BaAu2S2
Band-gap energy: 2.49 eV

Ag2BaSiSe4
Band-gap energy: 1.83 eV

BaIrO3
Band-gap energy: 0.15 eV

Ba2As2S5
Band-gap energy: 2.02 eV